Band gap
- magnesium ditantalate: 4.28 eV
- MgSrSnSe4: 1.8 eV